Some typical values of the band gap are 1.0 eV for KAg₃Se₂, 5.27 eV for Ge(SeO₃)₂, 2.54 eV for CsCdYSe₃, 3.0 eV for BaCuSeF, 1.88 eV for Cu₂BaGeSe₄, 1.54 eV for HfS0.8Se1.2, 1.99 eV for In0.4Ga1.6HgSe4, 2.6 eV for Na₂GeSe₃, 2.32 eV for KGaGeSe₄ and 1.95 eV for Cu1.92Zn0.98Ge0.18Si0.85Se4.